LaOBr is an insulator with a band gap of about 5.35 eV. CdSnSBr2 has a band gap of around 2.72 eV.